PrAu₂Si₂ is a metallic conductor, and has no bandgap.

LaAl₃Au is metallic, so its bandgap is 0 eV.

Ag₃AuTe₂ has a wider bandgap (0.58 eV) than CuAuSe₄ (0.52 eV).